BiTaO4
Band gap: 2.7 eV

Bi2MoO6
Band gap: 2.7 eV

Ba2As1.25Bi0.75Se5
Band gap: 1.37 eV

BiI
Band gap: 0.14 eV

BiCuTeO
Band gap: 0.4 eV

Bi2Ti2O7
Band gap: 3.0 eV